Table 7. Band gap of some solids
Material	Eg (eV)
ZnSnP14	1.6
zinc rhodium oxide (ZnRh2O4)	2.2
Zn0.33Cd0.67Se	1.99
RhZr	0
BaZrN2	1.97
Ga3Zr	0
zirconium dodecaboride	0
ZrGeTe	0
PtZr	0
Li2ZrTeO6	4.06